Experimental results

compound	value (measured) [A^3/K]
NaAlSi3O8 (P-1, powder): slope of the unit-cell volume (C-1 cell, four formula units) with temperature, 22 to 892 degC	0.020375
KAlSi3O8 (P-1, powder): slope of the unit-cell volume (C-1 cell, four formula units) with temperature, 22 to 969 degC	0.013409